Measured properties

CaS (Fm-3m) | measured | highest zone-centre phonon 232 cm⁻¹